Measured properties

- BaCuBi (P63/mmc): unit cell (experimental) a = 4.726 Å, c = 9.438 Å, 30.43 Å³ per atom
- GaMo3 (Pm-3n, 35 K): unit cell (experimental) a = 4.938 Å, 15.05 Å³ per atom
- Al11Co6Si6 (P21/c, 295 K): unit cell (experimental) 13.64 Å³ per atom
- K2U3MnO11 (R-3c, 296 K): unit cell (experimental) a = 6.828 Å, c = 36.835 Å, 14.58 Å³ per atom
- NaV3Fe3O12 (P1): unit cell (experimental) 12.64 Å³ per atom
- Ba3ReO5Br2 (Cmcm): unit cell (experimental) a = 5.875 Å, b = 14.199 Å, c = 11.605 Å
- Co1.02Ta3S6 (P6322): unit cell (experimental) c = 11.95 Å
- Na0.67Ti0.11Mn0.56Ni0.33O2 (P63/mmc, P2-type layered oxide, hexagonal): unit cell (experimental) c = 11.187 Å
- CaCrO4 (I41/amd): unit cell (experimental) a = 7.25 Å, c = 6.34 Å, 13.89 Å³ per atom
- Ni2P2O7 (P21/c): unit cell (experimental) b = 9.913 Å
- LaPtGe (I41md, powder, tetragonal, non-centrosymmetric ordered alpha-ThSi2 type, 300 K): unit cell (experimental) a = 4.265 Å
- Ti5.108Ge2.165Al0.727 (P63/mcm): unit cell (experimental) a = 7.589 Å, c = 5.239 Å